Values from experiment

| composition | value [1e-4 1/GPa], experimental |
|---|---|
| NbB2 (P6/mmm, powder): Pressure slope of the axial ratio, d(c/a)/dP, of Nb-deficient Nb0.93B2 up to about 30 GPa; negative means c/a falls under compression | -2.2 |
| Ga2O3 (C2/m, nanostructure): Linear compressibility of the c axis (5.81 A, C2/m) of free-standing 14 nm beta-Ga2O3 nanocrystals at room temperature: fractional shortening per GPa of hydrostatic pressure (positive = the axis shrinks) | 9.34 |
| Mg (P63/mmc, powder, 300 K): Initial slope d(c/a)/dP of the axial ratio of hcp Mg at room temperature: the linear term of c/a = 1.624 − 9.3e-4 P + 2.5e-5 P² (P in GPa, up to 18.6 GPa); negative means that c/a falls with pressure | -9.3 |
| Os (P63/mmc, powder): Slope of the axial ratio c/a with hydrostatic pressure between 0 and 25 GPa (c/a = 1.57995 at zero pressure; positive means c/a rises), from a linear fit to the X-ray data of Takemura (2004) | 1.17 |